Gd₂FeSbO₇ possesses a band gap of 2.15 eV.

Cs3Bi0.4Sb1.6Br9 is known to have a band gap of 2.47 eV.

KSb₅S₈ ($E_g$ = 1.82 eV) is a semiconductor.

CeSb has a band gap of 0 eV. It is a metal.

CaSb₂ is metallic, so its band gap is 0 eV.

Nd₄InSbS₉ is a semiconductor whose band gap is approximately 2.12 eV.